Experimental results

Q: What electrode voltage has been measured for NaVO2 (R-3m, roughly, near the full sodium content, for Na)?
A: 1.8 V.